Laboratory data

composition & method & unit cell \\
\hline
DyB2C2 (P4/mbm, polycrystal) & experiment & c = 3.56 Å \\
Cu2WS4 (P-42m, powder) & experiment & a = 5.424 Å, c = 5.234 Å \\
Cu0.107Pd1.869Sn (P63/mmc) & experiment & a = 4.373 Å, c = 5.683 Å \\
C10H4BrO (P21/c, 300 K) & experiment & 11.60 Å³ per atom \\
C7H7NO6Zn (C2/c, 296 K) & experiment & 9.58 Å³ per atom \\
CsCl (Pm-3m, cubic CsCl type) & experiment & a = 4.12 Å \\
Ce2Ga12Pd (P4/nbm) & experiment & a = 6.104 Å, c = 15.549 Å, 19.31 Å³ per atom \\
Zn0.9913Co0.0087O (P63mc, 295 K) & experiment & a = 3.25 Å, c = 5.206 Å \\
PrClO (P4/nmm) & experiment & a = 4.053 Å, c = 6.799 Å \\
CdH2O2 (Cm) & experiment & 9.85 Å³ per atom \\
CsV2S2O (P4/mmm) & experiment & a = 3.946 Å, c = 7.479 Å \\
Re (P63/mmc, hcp, 300 K) & experiment & a = 2.761 Å \\
NdNi2Sn2 (I4/mmm) & experiment & a = 4.411 Å, c = 10.12 Å, 19.69 Å³ per atom \\
Co2.406Zn14.481Mn3.113 (P64, hexagonal delta-phase, hP60, 293 K) & experiment & a = 11.326 Å, c = 7.679 Å \\
Nd3Ga5O12 (Ia-3d) & experiment & a = 12.512 Å \\
UBi2 (P4/nmm) & experiment & a = 4.445 Å, c = 8.908 Å, 29.33 Å³ per atom \\
NaCr(SO4)2 (C2/m) & experiment & a = 7.956 Å, b = 5.112 Å, c = 7.109 Å \\
NdSeF (P4/nmm, powder) & experiment & a = 4.02 Å \\
ReC4ClO4 (P21/c, 293 K) & experiment & 17.21 Å³ per atom \\
EuMn2Sb2 (P-3m1) & experiment & a = 4.581 Å, c = 7.674 Å \\
K2SO4 (Pnma, powder) & experiment & a = 7.489 Å, b = 5.763 Å, c = 10.073 Å \\
Ba2CaTl2Cu2O8 (I4/mmm) & experiment & a = 3.847 Å, c = 29.43 Å, 14.52 Å³ per atom \\
Mn3Sn2 (Pnma, powder) & experiment & a = 7.555 Å, b = 5.499 Å, c = 8.584 Å \\
Na2TiO3 (C2/c, powder, beta, monoclinic) & experiment & a = 13.021 Å, b = 13.922 Å, c = 9.526 Å \\
Ca0.97Ti0.52Si1.5O5 (C2/c) & experiment & b = 8.546 Å \\
K3CrC3N3O4 (P2/c) & experiment & 17.73 Å³ per atom \\
Ga2H14C4Se5N2 (C2/c, 293 K) & experiment & 13.22 Å³ per atom \\
ZnSnF6 (R-3) & experiment & a = 5.216 Å, c = 13.801 Å, 13.55 Å³ per atom \\
C4H6O (P21, 298 K) & experiment & 8.87 Å³ per atom \\
C3H6O4N2 (P21/c, 100 K) & experiment & 9.26 Å³ per atom \\
NaPN2 (I-42d) & experiment & a = 4.972 Å, c = 6.976 Å, 10.78 Å³ per atom \\
DyOBr (P4/nmm, powder, tetragonal layered, DyOCl-type, 300 K) & experiment & a = 3.857 Å, c = 8.224 Å \\